Table 8. Bandgap of some solids
Material	Eg (eV)
CsCuBr3	1.8
C8Cs	0
Cs2Ga2Se5	2.08
CsPbBr1.2Cl1.8	2.65